Table 8. Band gap of some solids
Material	$E_g$ (eV)
Ho4O4Se3	1.34
holmium orthochromite	3.29
Ti0.95Zr0.05O2	2.81
Ba3GeO	0.58